Reported measurements

When Mn3(SeO3)3H2O (P-1, from a fit above 100 K, by magnetic susceptibility) is measured, the Curie-Weiss temperature is -52 K.
Researchers measured Ba2FeBiS5 (Pnma, fitted between 250 and 300 K, from the magnetic susceptibility, on a powder) and found that its Curie-Weiss temperature is -55 K.
When CoO6OsSr2 (I4/m, from a Curie–Weiss fit) is measured, the Curie-Weiss temperature is -51 K.
Researchers measured LiCrO2 (R-3m, from the magnetic susceptibility) and found that its Curie-Weiss temperature is -620 K.